Values from experiment

| compound | value [nm], experimental |
|---|---|
| LiNbO3 (R3c, 295 K): Wavelength of the peak of the extra absorption that 1.0 mol% Bi (nominal) adds just below the absorption edge of congruent LiNbO3, from the transmission of the undoped crystal less that of the doped one, at room temperature | 346 |
| LiInS2 (Pna21): Wavelength of the optical absorption band ascribed, with high probability, to sulfur vacancies in LiInS2; the band disappears after annealing in S2 vapour (vacancy concentration not stated) | 360 |
| W2C (P-31m): Measured lattice constant c of W2C reported as the P-3m1 (anti-CdI2 type) form, a carbon ordering that neutron diffraction has not confirmed; the P-31m form's c is 0.472 nm in the same table | 0.4717 |
| Cu3SbS4 (I-42m, polycrystal): Lattice constant a with In on the Sb site, Cu3Sb1-yInyS4 with y = 0.02 to 0.08: lowest value of the range 0.5377-0.5380 nm over those samples, slightly down from 0.5384 nm in undoped Cu3SbS4 | 0.5377 |
| NbRu (Pm-3m, 1148 K): Lattice constant a of tetragonal (P4/mmm, two-atom cell) NbRu at 875 degC, just below the transition; contracted from a = 0.3176 nm of the cubic CsCl-type phase at 900 degC | 0.3106 |
| W2C (P-31m): Measured lattice constant b of the orthorhombic Pbcn (zeta-Fe2N type) form of W2C; b is about twice a of the hexagonal tungsten sublattice | 0.6009 |
| ZrCu (Pm-3m): Lattice constant a of the monoclinic P21/m (B19') martensite (4-atom cell, unique axis b) formed by quenching CsCl-type CuZr | 0.3309 |
| YVO4 (I41/amd, 295 K): Centre wavelength of the broad sub-gap absorption band (380 to 880 nm) that Ce on the Y site adds to YVO4 at room temperature, for nominal Ce fractions of 0.005 to 0.05. It grows with Ce content and is absent in the undoped crystal; the host's own absorption lies below 350 nm | 460 |
| Al2O3 (R-3c): Peak wavelength of the first charge-transfer absorption band that a few ppma of Ni3+ on Al sites add inside the gap of corundum (an electron lifted from the valence band to Ni3+; the band's maximum, about 3.1 eV, not its onset or the host's gap) | 400 |
| BaGa4Se7 (Pc): Short-wavelength end of the range (430 to 750 nm) in which the optical absorption bands assigned to selenium vacancies peak, after 532 nm light below room temperature traps electrons at the vacancies (several inequivalent Se sites together, not resolved by site) | 430 |
| SnO2 (Pa-3, powder): Lattice constant a of the orthorhombic alpha-PbO2-type (Pbcn) polymorph of SnO2 at ambient pressure. Absolute value, not a change from Pa-3 | 0.4714 |
| Ti (P63/mmc, film): Approximate individual layer thickness in Ti/Ta multilayers below which the Ti layers turn entirely from hcp to bcc and the Ti/Ta interfaces are fully coherent; thicker Ti layers are partly bcc and partly hcp | 7.5 |
| KBr (Fm-3m): Wavelength of the Tl+ C absorption band (the dipole-allowed Tl+ 6s2 to 6s6p transition, inside the host gap) in KBr with 0.0125 mol% Tl on K sites; approximate peak position | 210 |
| Fe3Si (Fm-3m, powder): Room-temperature bcc sub-cell parameter (half the cubic D03 lattice constant) of ordered Fe3Si(1-x)Ge(x) with all Si replaced by Ge (x = 1); it rises linearly with x from 0.2826 nm in Fe3Si | 0.2882 |
| LiNbO3 (R3c): Wavelength of the UV absorption edge (where absorption reaches 20 cm-1) of as-grown LiNb0.30Ta0.70O3 (70% of Nb replaced by Ta) | 309.5 |
| NaI (Fm-3m): Peak wavelength of the sub-gap optical absorption band of the F centre (I vacancy holding one electron) in X-irradiated NaI at room temperature | 595 |